For Rb₃Cu₈Se₆, the band gap is zero. Ba2As2S4.8Se0.2 is characterized by a band gap of around 1.92 eV. For Sc₂Se₃, Eg = 2.13 eV. The conduction band of Pb₂GeSe₄ lies around 1.42 eV above its valence band. For YSe, the band gap is zero. For PbSe, Eg = 0.27 eV.